What is the band gap of copper thiochromite? It has none, as it is a metal. For strontium chromate (SrCrO4), $E_g$ = 2.44 eV. Ba2Cr4GeSe10's band gap is around 0.64 eV. Disilver chromate's band gap is about 1.8 eV. How wide is the band gap in chromium(III) vanadate? It's around 2.6 eV. The band gap of lanthanum chromium triantimonide is 0 eV, as it is metallic. Consider chromic sulfide, which has a band gap of 0.9 eV. Another example is chromium sesquioxide, with a band gap of around 3.4 eV. LaCrGe3 has no band gap: it is a metal. Chromium tribromide (CrBr3) has a 1.48 eV band gap.